The band gap in Si4Al2O2N6 amounts to 6.2 eV. AlOs is a metal (Eg = 0 eV). What is the band gap of Mn3AlN? It has none, as it is a metal. What is the band gap of CuAl? It has none, as it is a metal. It takes 3.42 eV to lift an electron across the band gap of zinc thioaluminate. Al2O3 (sapphire) is characterized by a band gap of about 9.0 eV.